Reported measurements

## B5F6 (I41/a)
Lab-measured results
unit cell: a = 6.41 Å, c = 27.55 Å, 12.9 Å³ per atom